Values from experiment

composition	electron–phonon coupling constant (measured)
TaReSi (Ima2, ceramic, orthorhombic TiFeSi type, McMillan)	0.63
LuNi2B2C (I4/mmm, McMillan)	1.14
In0.973Te (Fm-3m, McMillan)	0.64
LiTi2O4 (Fd-3m, polycrystal, McMillan)	0.71
SnAs (Fm-3m, NaCl-type (rock salt), McMillan)	0.7
TiV (Im-3m, McMillan)	0.763
Ti0.2233Hf0.2233Ta0.2233Nb0.33 (Im-3m, McMillan)	0.84
Zr3Ir (I-42m, polycrystal, McMillan)	0.56
LuPd2Sn (Fm-3m, polycrystal, McMillan)	0.58
BaPt4Ge12 (Im-3, polycrystal, McMillan)	0.69
V0.7Nb0.3 (Im-3m, McMillan)	0.588
SrGaGe (P6/mmm, McMillan)	0.53